For Pb₂Pd(SeO₃)₂Cl₂, E_g = 1.96 eV.

What is the gap of scandium(III) iodate? It is approximately 4.52 eV.

Going from bismuth titanate niobate to Al₄SiO₈, the gap rises from 3.1 eV to 7.7 eV.

Yttrium(III) phosphate's gap is about 8.1 eV.

KY(WO₄)₂ is a wide-gap material. Its gap is 4.3 eV.